Laboratory data

[measured] FePt (P4/mmm, film): Uniaxial magnetic anisotropy constant Ku (easy axis along c, normal to the film) of L1_0 Fe45Ni15Pt40 (15 at.% Ni, replacing Fe), down from 3e7 erg/cm3 in Ni-free Fe60Pt40; chemical order also falls with Ni: value = 1 1e7 erg/cm3